What is the energy gap of UPb3? It has none, as it is a metal.

Take the energy gap of PbSe to be 0.27 eV.

Pa has an energy gap of 0 eV. It is a metal.

What is the energy gap of CsPbPSe4? It is 2.08 eV.

GeP has an energy gap of 0.9 eV.

Cd2P3I exhibits an energy gap of 1.74 eV.